- CaB6 (Pm-3m, polycrystal): work function (measured) 2.95 eV
- MnPS3 (C2/m, few layer, 13 layers, (001) face, layered MPS3 structure): work function (measured) 5.45 eV
- Mo (Im-3m, (116) face): work function (measured) 4.31 eV
- SnS (Pnma, (100) face): work function (measured) 4.54 eV
- Na (Im-3m, film, 3.43 nm, 293 K): work function (measured) 2.33 eV
- GaGeTe (R-3m, nanostructure, 80 nm): work function (measured) 4.4 eV
- GaSe (R-3m, film, 6 layers): work function (measured) 4.3 eV
- SrTi0.99Nb0.01O3 (Pm-3m, surface, (100) face, cubic perovskite): work function (measured) 4.15 eV
- Bi1.75Sb0.25Te1.85Se1.15 (R-3m, surface, (001) face, tetradymite solid solution, 300 K): work function (measured) 5.15 eV
- ZnO (P63mc, film): work function (measured) 4.15 eV
- CsPbBr3 (Pnma, film): work function (measured) 5.2 eV
- Y5Si3 (P63/mcm): work function (measured) 3.5 eV
- AlSb (F-43m, (110) face): work function (measured) 4.86 eV
- Cu (Fm-3m, surface, (100) face, fcc): work function (measured) 4.65 eV
- MoS2 (P63/mmc, monolayer, monolayer 2H): work function (measured) 5.1 eV
- BaCuSeF (P4/nmm, film): work function (measured) 4.85 eV
- HfSe2 (P-3m1, film, (001) face): work function (measured) 5.5 eV
- TiC (Fm-3m, surface, (100) face, rocksalt): work function (measured) 4.1 eV
- CoPdO2 (R-3m, film, (0001) face): work function (measured) 4.7 eV
- Sc2O3 (Ia-3, film, cubic bixbyite, 300 K): work function (measured) 4.2 eV
- Ga1.98Si0.02O3 (C2/m, doped, (010) face, monoclinic beta): work function (measured) 3.45 eV
- FeNi4 (Fm-3m): work function (measured) 4.75 eV
- Sb2Te2S (R-3m, (0001) face): work function (measured) 5 eV
- LaB5.86 (Pm-3m, (110) face, 300 K): work function (measured) 2.65 eV
- Nb (Im-3m, (110) face): work function (measured) 4.63 eV
- NiO (Fm-3m, film, rock salt): work function (measured) 5.15 eV
- ScB2 (P6/mmm, (11-20) face): work function (measured) 5 eV
- SnTe (R3m, surface, (111) face, rhombohedral ferroelectric): work function (measured) 4.65 eV
- SrTi0.99Nb0.01O3 (Pm-3m, surface, (110) face, cubic perovskite): work function (measured) 4.051 eV
- CsPbBr3 (Pnma, film): work function (measured) 4.1 eV
- Ga (Cmce): work function (measured) 4.2 eV
- Nb (Im-3m, surface, polycrystalline metal): work function (measured) 4.2 eV